Table 9. Bandgap of some solids
Material	$E_g$ (eV)
zirconium triselenide (ZrSe3)	1.1
BaZr0.999Bi0.001O3	4.9
RbCuZrSe3	0.95
CuZr2	0